The band gap is 0 eV for Ho2Al3Si2, 0.97 eV for SnSe0.67S0.3I0.03, 0.1 eV for BiBr0.5I0.5, 0.69 eV for Te2I, 1.2 eV for RhI3, 2.92 eV for AgH3C4IN, 0.14 eV for BiI, 2.8 eV for TlI, 5.7 eV for SrIBr and 1.33 eV for Rb2PtI6.